Band gap
- Te2Br: 0.6 eV
- Hg3Te2Cl2: 2.63 eV
- ZnTe: 2.26 eV
- In8S2.82Te12.18: 1.12 eV